The band gap of Sr2CdTeO6 is about 3.8 eV. How wide is the band gap in Sr2GaO3CuS? It's 2.43 eV. The accepted value for the band gap of SrLaCuS3 is 1.86 eV. SrHfO3 has a wider band gap (6.1 eV) than Ba0.75Sr1.25ZnWO6 (3.58 eV). What is the band gap of Sr2MnGe2OS6? It is about 3.2 eV. KSr4B3O9 is a wide-gap material with a band gap of around 3.91 eV. SrCdGeSe4 is a semiconductor. Its band gap is 1.9 eV. The conduction band of SrB4O7 lies approximately 10.33 eV above its valence band. Sr2CaMoO6 (Eg = 2.7 eV) is a semiconductor.